| Compound | E_g (eV) |
|---|---|
| Ge0.914Sn0.086 | 0.59 |
| K2Hg3Sn2S8 | 2.4 |
| SnS1.7Se0.3 | 1.87 |
| Pt2SnU2 | 0 |
| zinc tin diarsenide | 0.7 |
| copper manganese tin selenide | 0.88 |